| Material | Band gap (eV) |
|---|---|
| NaV₂O₅ | 0.9 |
| C₂₄H₂₆N₂O₂S₂ | 2.74 |
| praseodymium scandium oxide | 4.74 |
| neodymia (Nd₂O₃) | 4.6 |